formula	value (experimental) [1e-3 muB per U]
UO2 (Fm-3m, film, 18.3 nm, 5 K): Field-induced (not ordered) total moment per U atom at 17 T and 5 K, field along [001], by XMCD, in an 18.3 nm (001) film strained -0.60% in plane (compressive) and -0.33% out of plane. Error 10-15% (301 with the field in plane); M(H) is linear, with no ferromagnetism	240